What is the forbidden gap of HoFe0.5Cr0.5O3? It is about 1.94 eV.

E_g(holmium orthoferrite (HoFeO3)) = 2.07 eV.

KOs2O6 is a metal (E_g = 0 eV).

The conduction band of mercuric sulfate (HgSO4) lies about 4.13 eV above its valence band.